Cs3Bi1.34Sb0.66Br9 has a 2.49 eV bandgap.

With a bandgap of 2.3 eV, CsSn0.28Ge0.72Br3 is a semiconductor.

Consider Cs2MnP2Se6, which has a bandgap of 2.19 eV.

The conduction band of CsCu2Br3 lies around 3.89 eV above its valence band.

Cs4PbI6 is a wide-gap material. Its bandgap is approximately 3.38 eV.

CsI3 has a 1.79 eV bandgap.